| Material | Eg (eV) |
|---|---|
| chromium(III) iodide (CrI3) | 1.2 |
| potassium hexaiodotellurate | 1.38 |
| cesium iodide | 6.2 |
| Rb2Au2I6 | 1.11 |